Table 2. Forbidden gap of some solids
Material	Eg (eV)
Cu0.11Li0.89GaO2	3.0
strontium chromate	2.44
Ba2InO3F	4.28
sodium nitrite (NaNO2)	3.14
scandium orthoniobate	4.8
Ba2MgMoO6	2.7